{"formula": "MgO (Fm-3m): Mg fraction at and above which the Ni2+ spins in rock-salt Ni(1-x)Mg(x)O stay paramagnetic in the ground state, with no magnetic order (Ni fraction 0.2 or less)", "source": "experimental", "value [Mg fraction x in Ni(1-x)Mg(x)O]": 0.8}